Al5HO8 (P63mc, powder, 299 K) by measurement -> unit cell a = 5.58 Å, c = 8.77 Å